CaCe2S4 possesses a band gap of approximately 2.15 eV.

CoSbS's band gap is 0.69 eV.

Consider AgBi3S5, which has a band gap of 0.6 eV.

The band gap of Ag2CdSiS4 is 2.56 eV.